YMg2Cu9 has a band gap of 0 eV. It is a metal.

It takes about 4.9 eV to lift an electron across the band gap of BaYSi4N7.

For LaY, the band gap is zero.

CuY is metallic, so its band gap is 0 eV.